The band gap is 4.4 eV for YNbO₄ and 0 eV for Pt₂Si₂Y.